Table 1. Bandgap of some solids
Material	E_g (eV)
In0.7Ga0.3As	0.58
URhGa	0
Gd1.05Sc0.95Se3	1.2
gadolinium aluminum garnet	5.87